The valence and conduction bands of DyNbO4 are separated by 4.93 eV. The valence and conduction bands of Ca0.98Mg0.02TiO3 are separated by around 3.44 eV. NdCuO2 is a wide-gap material. Its band gap is around 3.14 eV. Y2Mo4O15 has a band gap of 3.5 eV. What is the band gap of Y2InSbO7? It is approximately 2.62 eV. The accepted value for the band gap of K2HC3N3O3 is 4.94 eV.